What is the energy gap of Ga0.938In0.062As0.059Sb0.941? It is about 0.64 eV. It takes about 4.36 eV to lift an electron across the energy gap of Ga1.8In0.2O3. The energy gap is 3.2 eV in Li5GaSe4, against 2.75 eV in Bi2GaNbO7. Thallium gallium selenide (TlGaSe2) has a 1.93 eV energy gap. Take the energy gap of In0.82Ga0.18As to be 0.54 eV. UGa5Ni is a metallic conductor, and has no energy gap. CuAl0.5Ga0.5Se2's energy gap is approximately 2.21 eV. Copper gallium selenide (CuGaSe2) has a 1.68 eV energy gap. The energy gap of GaV is 0 eV, as it is metallic.